The bandgap of Ni3Sn is 0 eV, as it is metallic. Eg(KNiF3) = 6.2 eV.